The band gap is 2.0 eV for Sr2GeSe4 and 2.3 eV for La2Se3.